URuAl is a metallic conductor, and has no bandgap.

Sn7Ru3 has a bandgap of 0 eV. It is a metal.

YRuB2 is a metal, with no bandgap.

BaRu2As2 has no bandgap: it is a metal.

For Sr(RuO3)2, the bandgap is 0.4 eV.

RuSb is a metal (Eg = 0 eV).